Ca3Ir4Ge13 is metallic, so its band gap is 0 eV. Consider Ru2Ge3 (high-temperature), which has a band gap of 0.34 eV. The accepted value for the band gap of K4GeP4S12 is 3.0 eV. For CeNiGe3, the band gap is zero. ZnGeP2 is a semiconductor with a band gap of 2.2 eV. Gd3Ga5O12 is an insulator whose band gap is 5.7 eV. Take the band gap of GdAl3(BO3)4 to be approximately 7.08 eV. The band gap in GdSF amounts to about 2.53 eV. Ba2GdInSe5 is characterized by a band gap of 2.24 eV. What is the band gap of GdRh2Si2? It has none, as it is a metal.